It takes around 2.6 eV to lift an electron across the bandgap of Tl3TaS4. The bandgap of Tl2Mo6Se6 is 0 eV, as it is metallic. Tl2Ge2S5 is characterized by a bandgap of about 2.6 eV. For Tl2TeBr6, E_g = 2.06 eV.